GdCo₉Si₄
Band gap: 0 eV

gadolinium stannate (Gd₂Sn₂O₇)
Band gap: 4.9 eV

gadolinium copper oxide
Band gap: 1.41 eV

Gd₄O₄Se₃
Band gap: 1.46 eV

GdPt₃Si
Band gap: 0 eV

Gd₃Ga₃Al₂O₁₂
Band gap: 5.96 eV